Values from experiment

- Ce (Fm-3m, 999 K): Total entropy change of the fcc gamma-Ce to bcc delta-Ce transition at 999 K and ambient pressure, S(bcc) minus S(fcc); the latent heat is this times the transition temperature: value (experimental) 0.35 kB/atom